HgTlS2 and Tl6SI4 have bandgaps of 1.28 and 2.04 eV, respectively. Tl2SnSe3 is known to have a bandgap of 1.3 eV. The conduction band of Tl0.9In0.9Sn0.1Se2 lies 1.66 eV above its valence band.